Table 1. Band gap of some solids
Material	$E_g$ (eV)
PrB2Rh2C	0
Rh3Y	0
Rh2Y3	0
U2RhIn8	0